The band gap of Sr2ScO3F is about 5.38 eV. The valence and conduction bands of SrCu2O2 are separated by 3.3 eV. With a band gap of approximately 3.17 eV, strontium nickel tungstate is a wide-gap material. Take the band gap of strontium monoxide (SrO) to be around 5.8 eV. Going from Sr2ZnCu2(SeO)2 to strontium bismuth tantalate, the band gap rises from 2.16 eV to 4.0 eV.